Laboratory data

GaH5C6N2Cl2 (P21/c, 143 K) | lab-measured | unit cell 14.51 Å³ per atom
C6H4Cl6FeO8Ru2 (P21/c, 140 K) | lab-measured | unit cell a = 10.119 Å, b = 6.401 Å, c = 27.779 Å
H7C5NCl2O2 (P21/c, 173 K) | lab-measured | unit cell 11.33 Å³ per atom
Hf0.93Y0.07O1.965 (Pca21, doped, polar orthorhombic, Pca21 setting) | lab-measured | unit cell a = 5.22 Å